Forbidden gap
- C8H22N2O20: 4.01 eV
- lithium zinc nitride (LiZnN): 1.98 eV